| Compound | Band gap (eV) |
|---|---|
| PbTa2V2O11 | 2.24 |
| ScV0.1P0.9O4 | 4.24 |
| RbCu2VS4 | 1.45 |
| KV3O8 | 1.91 |
| Cs2LiVO4 | 3.7 |
| Li3VO4 | 3.87 |
| Cu3O4V | 1.17 |
| CsVO3 | 3.1 |
| TmVO4 | 3.7 |
| CeV2BiO8 | 1.69 |